Table 2. Forbidden gap of some solids
Material	Eg (eV)
Ni₃V₂O₈	2.29
TiNi₂Al	0
NiTe₂	0
NiPS₃	1.6
CsNiCl₃	3.51
Al₂NpPd₅	0